It takes 2.38 eV to lift an electron across the bandgap of Rb2TeCl6. CaRbFe4As4 has a bandgap of 0 eV. It is a metal. What is the bandgap of RbPb2Cl5? It is 4.83 eV. RbSn2Br5 is a wide-gap material. Its bandgap is 3.08 eV.